IrSb2 exhibits a band gap of 0.98 eV.

ThIr has no band gap: it is a metal.

TaIrGe possesses a band gap of about 1.64 eV.

Ir4Lu5Si10 is a metal, with no band gap.

GeIrTi is a metal, with no band gap.

Ir4Sc5Si10 has no band gap: it is a metal.